Experimental results

By experiment, one obtains for Y2Si2O7 (C2/m, relative to aqueous Y³⁺, by ⁸⁹Y NMR, for Y) an NMR chemical shift of 207.3 ppm.

Measurements on Mg(HO)2 (P-3m1, relative to aqueous MgCl₂, by NMR, for Mg) yield an NMR chemical shift of 11.8 ppm.